With a forbidden gap of about 1.8 eV, InTlSnS4 is a semiconductor.

BaIn2Se4 is a semiconductor. Its forbidden gap is around 2.62 eV.